| Material | $E_g$ (eV) |
|---|---|
| Hf3Co(CuS4)2 | 0.22 |
| CoSb3 | 0.23 |
| Ca3Co4Sn13 | 0 |
| Co2MnSi | 0 |